According to lab measurements, MoSi2 (I4/mmm, tetragonal) has a Young's modulus of 414 GPa. According to lab measurements, TiC (Fm-3m, polycrystal, 300 K) has a Young's modulus of 489 GPa. According to lab measurements, Ti0.28Ta0.69V0.03C (Fm-3m) has a Young's modulus of 539 GPa. In the laboratory, Al(FeB)2 (Cmmm, 298 K) shows a Young's modulus of 264.5 GPa. In the laboratory, VN (Fm-3m) shows a Young's modulus of 393 GPa. In the laboratory, Ni (Fm-3m, film) shows a Young's modulus of 209 GPa. In the laboratory, Fe2MoB4 (Immm) shows a Young's modulus of 404 GPa. In the laboratory, Ti5C2N3 (Fm-3m, 298 K) shows a Young's modulus of 459 GPa. In the laboratory, Ti2V3C4N (Fm-3m) shows a Young's modulus of 480 GPa. According to lab measurements, Sc2O3 (Ia-3, polycrystal, 99.8% dense) has a Young's modulus of 228 GPa. According to lab measurements, MgAl2O4 (Fd-3m, 294 K) has a Young's modulus of 272 GPa. In the laboratory, NbTiV (Im-3m) shows a Young's modulus of 97.4 GPa. According to lab measurements, Cu6Sn5 (C2/c) has a Young's modulus of 94.4 GPa. According to lab measurements, CaGa6Te10 (R32, polycrystal, 96% dense, 295 K) has a Young's modulus of 34.6 GPa. According to lab measurements, SmPO4 (P21/c, polycrystal) has a Young's modulus of 160 GPa. In the laboratory, Zr0.78Nb0.22C (Fm-3m) shows a Young's modulus of 436 GPa.